Sr₂GaO₃CuS has a 2.43 eV band gap.

Ag₂ZnGeS₄ has a 2.5 eV band gap.